For ZnGa2Te4, E_g = 1.35 eV.

The accepted value for the bandgap of Sr2Ni0.4Zn0.6TeO6 is around 3.86 eV.

It takes around 2.4 eV to lift an electron across the bandgap of MgZn3Te4.

YZnAsO is a semiconductor with a bandgap of around 1.9 eV.

SrZnSiSe4 is known to have a bandgap of approximately 1.93 eV.

ZnMoO4 has a bandgap of approximately 3.22 eV.

For ZnO, E_g = 3.35 eV.

The accepted value for the bandgap of K2Mg0.5Zn2.5Se4 is 3.06 eV.

How wide is the bandgap in Sr2ZnO2Cl2? It's about 3.66 eV.

The bandgap of Cu2ZnSn0.1Ge0.9S4 is about 2.2 eV.